The forbidden gap of NbNi2Al is 0 eV, as it is metallic.

Consider Li0.016Ni0.984O, which has a forbidden gap of 3.85 eV.

Sc3NiC4 is a metal, with no forbidden gap.

Ni(CN)2 has a forbidden gap of approximately 2.0 eV.

UNi2Ga is a metal, with no forbidden gap.

YbNi4P2 is a metal (E_g = 0 eV).